The valence and conduction bands of KGd(WO₄)₂ are separated by approximately 4.3 eV.

W₂C is metallic, so its band gap is 0 eV.

Zn0.4Mg0.6WO4 is a wide-gap material with a band gap of 4.76 eV.

WS₂ has a 1.35 eV band gap.